How wide is the bandgap in La₅Cu₆O₄S₇? It's approximately 2.0 eV. Cadmium thiochromite has a bandgap of approximately 1.6 eV. LuMo₆S₈ is a metal (E_g = 0 eV). How wide is the bandgap in GeS0.15Se0.85? It's around 1.21 eV. MnTa₄S₈ has a bandgap of 0 eV. It is a metal. RbEuAsS₃ (E_g = 2.0 eV) is a semiconductor. TaPbS₂ is metallic, so its bandgap is 0 eV. The bandgap of ScTlS₂ is about 1.51 eV. For MoWS₄, the bandgap is 1.4 eV. Manganese disulfide is characterized by a bandgap of 2.0 eV.